Reported measurements

In the laboratory, SiC (F-43m, powder, zinc-blende (B3, 3C), 300 K) shows a bulk modulus of 228 GPa.
According to lab measurements, CaMg2Bi2 (P-3m1) has a bulk modulus of 37 GPa.
In the laboratory, BiCuSeO (P4/nmm, powder) shows a bulk modulus of 83 GPa.
In the laboratory, LaNi4Al (P6/mmm) shows a bulk modulus of 127 GPa.
In the laboratory, C6H9N3O2 (P212121, 298 K) shows a bulk modulus of 14 GPa.
According to lab measurements, SnO2 (Pa-3, powder) has a bulk modulus of 307 GPa.
According to lab measurements, YB4 (P4/mbm, powder) has a bulk modulus of 185 GPa.
In the laboratory, MnGe (P213, powder, cubic B20) shows a bulk modulus of 106 GPa.
In the laboratory, As (R-3m) shows a bulk modulus of 41 GPa.
According to lab measurements, LaCoO3 (R-3c, powder) has a bulk modulus of 150 GPa.
According to lab measurements, Mg2GeO4 (Pnma) has a bulk modulus of 120 GPa.
In the laboratory, Al1.002Fe0.003HO2 (Pnma, 300 K) shows a bulk modulus of 143 GPa.
According to lab measurements, Sr0.95Ca0.05TiO3 (Pm-3m) has a bulk modulus of 171 GPa.
According to lab measurements, Rb (Im-3m, powder, bcc (Rb-I), 300 K) has a bulk modulus of 2.5 GPa.
According to lab measurements, ZnAu2C4N4 (P6422, give or take 1.6, at 298 K) has a bulk modulus of 17 GPa.
In the laboratory, Ta2N3 (Pnma, powder) shows a bulk modulus of 319 GPa.
According to lab measurements, Mg (P63/mmc) has a bulk modulus of 36 GPa.
According to lab measurements, Al (Fm-3m) has a bulk modulus of 76 GPa.
In the laboratory, Rb2AgBr3 (Pnma, 293 K) shows a bulk modulus of 18 GPa.
In the laboratory, Fe4Bi2O9 (Pbam) shows a bulk modulus of 74 GPa.
In the laboratory, EuFe2As2 (I4/mmm, powder, tetragonal, 300 K) shows a bulk modulus of 39 GPa.
In the laboratory, LuFe2O4 (R-3m, powder, 298 K) shows a bulk modulus of 138 GPa.
According to lab measurements, NbO2 (I41/a, distorted rutile (alpha)) has a bulk modulus of 236 GPa.
In the laboratory, HgS (P3221, powder) shows a bulk modulus of 19 GPa.
In the laboratory, Ti3Nb2 (Im-3m) shows a bulk modulus of 127 GPa.
In the laboratory, KAlSi2O6 (I41/a, powder) shows a bulk modulus of 45 GPa.
According to lab measurements, Ca2TiSiO6 (Fm-3m) has a bulk modulus of 188 GPa.
In the laboratory, LuPO4 (I41/amd, powder) shows a bulk modulus of 184 GPa.
In the laboratory, YAlO3 (Pnma) shows a bulk modulus of 204 GPa.
In the laboratory, AgBr (Fm-3m, 195 K) shows a bulk modulus of 44 GPa.
According to lab measurements, Ag2Te (P21/c, powder, monoclinic beta-Ag2Te, 300 K) has a bulk modulus of 66 GPa.
According to lab measurements, LaSe (Fm-3m, powder) has a bulk modulus of 74 GPa.